Sr2CaCu2(BiO4)2 (I4/mmm): Resistance of the cell volume to pressure: bulk modulus K0 = -V dP/dV (positive means the cell shrinks), from X-ray cell volumes measured under pressure | measured | value 73 GPa
MgF2 (P42/mnm, 300 K): Isothermal bulk modulus of the CaCl2-type (Pnnm) phase that rutile-type MgF2 changes to under pressure, extrapolated to zero pressure with K' fixed at 4 (the phase's own value, not a difference) | measured | value 82 GPa
AlPO4 (P3121, powder): Approximate pressure above which berlinite transforms, on compression, to a crystalline phase consistent with the CrVO4 type (Cmcm) | measured | value 13 GPa
VSe2 (P-3m1, powder, 1T trigonal, 300 K): isostructural transition within trigonal 1T phase, from change in slope of c/a | measured | value 6.7 GPa